Values from experiment

- Hg3SO6 (P3121): unit cell (experimental) a = 7.05 Å, c = 10.02 Å
- PrPaO4 (Fm-3m): unit cell (experimental) a = 5.471 Å
- C10H8Cl4N2Pt (P-1, 150 K): unit cell (experimental) a = 5.383 Å, b = 6.929 Å, c = 9.491 Å
- Yb2Ti2O7 (Fd-3m, powder, cubic pyrochlore, 250 K): unit cell (experimental) a = 10.02 Å